Measured properties

Researchers measured Fe0.105Ni0.895 (Fm-3m) and found that its elastic constant C11 is 252 GPa. When Fe0.65Ni0.35 (Fm-3m, 4 K) is measured, the elastic constant C11 is 157 GPa. When Zn (P63/mmc, 300 K) is measured, the elastic constant C11 is 164 GPa. Researchers measured ZrB12 (Fm-3m) and found that its elastic constant C11 is 443 GPa. When GeO2 (P3221) is measured, the elastic constant C11 is 64 GPa. Researchers measured FeSi (P213, 6.5 K) and found that its elastic constant C11 is 346 GPa. Researchers measured GaS (P63/mmc) and found that its elastic constant C11 is 122 GPa. When Pb3MgNb2O9 (Pm-3m) is measured, the elastic constant C11 is 162 GPa.